Measured properties

By experiment, one obtains for La0.94Sr0.06GaO3 (Pnma) a unit cell of a = 5.49 Å.
Measurements on Cs2MnTe2 (Ibam) yield a unit cell of a = 7.963 Å, b = 15.198 Å, c = 7.139 Å, 43.20 Å³ per atom.
By experiment, one obtains for CeMnSi (P4/nmm, powder) a unit cell of a = 4.135 Å, c = 7.312 Å.
Measurements on C9H6O7Yb (P-1, 295 K) yield a unit cell of 10.81 Å³ per atom.
By experiment, one obtains for Na3Li3Co2F12 (Ia-3d) a unit cell of a = 12.326 Å, 11.70 Å³ per atom.
Measurements on CeAlGe (I41md, powder, 295 K) yield a unit cell of a = 4.282 Å, c = 14.692 Å.
Measurements on Lu3Ni2In4 (P-6, powder) yield a unit cell of a = 7.652 Å, c = 3.651 Å.
Measurements on Er3AlN (Pm-3m, powder) yield a unit cell of a = 4.698 Å.
Measurements on C4H11BNBrF4 (P21/m, 115 K) yield a unit cell of 9.54 Å³ per atom.
By experiment, one obtains for Ba2CoCl6 (P21/c) a unit cell of 26.37 Å³ per atom.
Measurements on C14H18CoN2O5 (P1, 296 K) yield a unit cell of 9.95 Å³ per atom.
By experiment, one obtains for Cr1.7Fe0.3O3 (R-3c) a unit cell of a = 4.976 Å, c = 13.601 Å.